Band gap
- LiLaMgWO6: 3.7 eV
- LiMgVO4: 3.43 eV